| Material | Eg (eV) |
|---|---|
| Cs2O | 2.0 |
| TiOF2 | 2.97 |
| UO2 | 2.1 |
| Sr2YTaO6 | 4.7 |
| K0.5Bi0.5TiO3 | 3.01 |
| CsMoO3(IO3) | 3.1 |